The gap is 1.86 eV for Bi₂BrIO₂, 0.14 eV for BiI, 1.52 eV for Cs2SnI3.18Br2.82, 1.2 eV for CrI₃, 1.31 eV for Cs₂Au₂I₆, 3.1 eV for La₃Ge₂S₈I, 4.75 eV for ZnI₂, 0.2 eV for BiI0.3Br0.7, 2.13 eV for HgI₂ (tetragonal) and 2.31 eV for AsI₃(S₈)₃.